Laboratory data

composition & method & band gap [eV] \\
\hline
WS2 (P63/mmc, monolayer, single layer 1H) & experiment & 2.4 \\
Al0.12Ga0.38In0.5P (F-43m, photoluminescence peak, 30 K) & experiment & 2.1 \\